BiPO4 (P21/c) possesses a band gap of about 3.85 eV.

Another example is CuGe2P3, with a band gap of 0.9 eV.

The conduction band of lithium iron(III) diphosphate lies around 2.58 eV above its valence band.

LaRhP has no band gap: it is a metal.